Reported measurements

As measured, CaMnO3 (Pnma, polycrystal, Hall, 295 K) is found to have an electron mobility of 0.5 cm²/(V s).

Mg2Si (Fm-3m, Hall, 295 K) was studied experimentally, and its electron mobility equals 485 cm²/(V s).